Going from Bi₄Cl₃IO₄ to CuYO₂, the band gap rises from 2.24 eV to 3.5 eV.